Table 6. Band gap of some solids
Material	Eg (eV)
Ca₃GeO	0.8
PbSbO₂Br	2.67
LaNiO₃	0
Sr₃SiO	0.84
Na₆Si₃S₈O	3.57
Sn₃PO₅F	3.62